PrNi5 has no band gap: it is a metal. The conduction band of PrZnAsO lies 1.9 eV above its valence band.